| composition | Young's modulus [GPa], lab-measured |
|---|---|
| Ti0.1Nb0.9C (Fm-3m) | 490 |
| Y2Si2O7 (C2/m) | 170 |
| Cu3Sn (Pmmn, 293 K) | 108.3 |
| CuFeS2 (I-42d, ceramic, tetragonal chalcopyrite, 300 K) | 69.9 |